| Crystal | Bandgap (eV) |
|---|---|
| ErV₂BiO₈ | 2.63 |
| Bi₂Ga₄O₉ | 2.75 |
| BiYWO₆ | 2.71 |
| CaBi₄Ti₄O₁₅ | 3.36 |
| Cs₂BiAgBr₆ | 2.19 |
| Rh₃Bi₁₄ | 0 |